For YSeBO2, Eg = 3.45 eV.

The band gap of BTa2 is 0 eV, as it is metallic.

LaB4 is a metallic conductor, and has no band gap.

SiB3 is characterized by a band gap of about 2.0 eV.

Ru7B3 is a metallic conductor, and has no band gap.

BiB2O4F's band gap is 4.43 eV.

What is the band gap of Li2Pt3B? It has none, as it is a metal.

The conduction band of CaB6 lies 1.0 eV above its valence band.

B2OsY has a band gap of 0 eV. It is a metal.

BMo2 has a band gap of 0 eV. It is a metal.